Another example is CuBr, with a gap of 2.99 eV. For Pb2.8SBr1.8I1.9, E_g = 2.29 eV. CsSnBr0.99Cl2.01's gap is around 2.42 eV. Consider NiBr₂, which has a gap of 3.5 eV.